The conduction band of Ag2BaSnS4 lies 1.88 eV above its valence band. $E_g$(LiBaF3) = 9.8 eV. The bandgap of Ba0.928Ca0.072Si2 is 1.17 eV. K2BaSnS4 possesses a bandgap of 3.09 eV.